Cd0.97Be0.03Te (E_g = 1.61 eV) is a semiconductor. Cd₃Mg is a metal, with no band gap. The accepted value for the band gap of CeCd₃P₃ is 0.75 eV. The accepted value for the band gap of Cd(LuS₂)₂ is 2.5 eV. The accepted value for the band gap of Cd₁₂Ge₁₇B₈O₅₈ is around 4.27 eV. CdSb is a narrow-gap material. Its band gap is around 0.45 eV. The valence and conduction bands of ZnCd₄Te₅ are separated by 1.64 eV. Cd0.89Mn0.11Te is a semiconductor with a band gap of 1.75 eV. Another example is CdO, with a band gap of around 0.84 eV. Cd₃P₂ is characterized by a band gap of around 0.55 eV.